UPd2In has no band gap: it is a metal.

The band gap of uranium metal (U) is 0 eV, as it is metallic.